Consider MnCr2O4, which has a band gap of around 2.5 eV. The conduction band of NdVO4 (zircon) lies approximately 3.72 eV above its valence band.